The band gap in Cs3Bi1.34Sb0.66Br9 amounts to 2.49 eV.

Take the band gap of BiSeBr to be about 1.5 eV.

For K2TeBr6, the band gap is around 2.17 eV.

It takes about 1.48 eV to lift an electron across the band gap of CrBr3.